The band gap in LuFe2O4 amounts to about 0.5 eV.

Os2Lu is a metal ($E_g$ = 0 eV).